U is a metal, with no band gap. UCoAl has a band gap of 0 eV. It is a metal. The conduction band of UO₃ lies 2.3 eV above its valence band. For UPdSn, the band gap is zero.